Band gap
- Bi4Rh: 0 eV
- KBiP2S6: 2.3 eV
- Ti3Bi: 0 eV
- Bi2Mo0.94W0.06O6: 2.56 eV